The band gap in BiI0.3Br0.7 amounts to 0.2 eV. Bi2OS2 (E_g = 0.99 eV) is a semiconductor. Cs3Bi2Br4.44I4.56 is known to have a band gap of 2.13 eV. BiCuOS0.5Se0.5 (E_g = 0.89 eV) is a semiconductor. For BiBr, E_g = 0.22 eV. Bi4ClI3O4's band gap is approximately 1.81 eV.